Table 3. Band gap of some solids
Material	$E_g$ (eV)
Cs₂AgTlCl₆	1.96
Tl₄GeS₄	2.1
PdTl₂	0
Tl₂GeS₃	2.3
InTl	0
Tl₂Hg₃S₄	2.05
Tl₂SnTe₅	0.25
CdTl₂SnSe₄	1.39
thallium(I) chloride (TlCl)	3.2
TlFeTe₂	0.42